| Crystal | $E_g$ (eV) |
|---|---|
| AlSb | 1.6 |
| IrSb2 | 0.98 |
| In0.14Ga0.86Sb | 0.55 |
| Si2Sb2Te5 | 0.62 |
| PtSb2 | 0.1 |
| Gd4GaSbS9 | 2.41 |